Ge₃Rh₅
Band gap: 0 eV

Ca₃Ge₁₃Rh₄
Band gap: 0 eV

Er(FeGe)₂
Band gap: 0 eV

Cu₂BaGeS₄
Band gap: 2.49 eV

TaGe₂
Band gap: 0 eV

Cu2.09Zn1.06Ge0.95Se4
Band gap: 1.31 eV